Reported measurements

formula, source, value [B atoms per formula unit]
"MgNi3C (Pm-3m, powder): Approximate solubility limit of boron on the carbon site, as x in MgC1-xBxNi3, for samples fired at 900 °C (further boron goes into MgNi2.5B2)", measured, 0.16